| Compound | Eg (eV) |
|---|---|
| cadmium thiogermanate (Cd4GeS6) | 2.52 |
| cadmium chromium sulfide | 1.6 |
| MgY2S4 | 2.38 |
| copper zinc silicon sulfide | 3.04 |
| Gd2SO2 | 4.6 |
| palladium phosphide sulfide | 1.4 |